| Crystal | $E_g$ (eV) |
|---|---|
| Fe(IO₃)₃ | 2.1 |
| EuFe₂As₂ | 0 |
| TlFeTe₂ | 0.42 |
| Fe1.4Ga0.6O3 | 2.46 |
| TlFeSe₂ | 0.68 |
| FeP₄ | 0.32 |
| FeNb₄Se₈ | 0 |
| FeNi₂Se₄ | 0 |
| Co0.6Zn0.4Fe2O4 | 1.32 |
| LuFeO₃ | 2.06 |